Lithium tungsten oxide (Li2WO4) has a band gap of 4.1 eV.

What is the band gap of CeNiAsO? It has none, as it is a metal.

The accepted value for the band gap of potassium perchlorate (KClO4) is 6.0 eV.

Ba3Sc2Cu2Se2O5 is a wide-gap material with a band gap of 3.09 eV.

Erbium chromite is a wide-gap material whose band gap is approximately 3.28 eV.

Ti0.95Sb0.05O2 is a wide-gap material. Its band gap is 3.1 eV.